BiSnSbO6's gap is 2.83 eV.

Sr2SnS5 is a semiconductor with a gap of 2.38 eV.